Forbidden gap
- CaLa2S4: 2.7 eV
- ScCuCa0.05O2: 3.93 eV
- CaS: 4.4 eV
- Na2CaV4O12: 2.92 eV